KZrCuS3 (E_g = 1.4 eV) is a semiconductor.

For Cu3LuS3, the band gap is 1.5 eV.

NaZrCuSe3 exhibits a band gap of approximately 1.0 eV.

The valence and conduction bands of NdCuO2 are separated by 3.14 eV.

E_g(SrCu2O2) = 3.3 eV.

Another example is SrNdCuS3, with a band gap of 1.94 eV.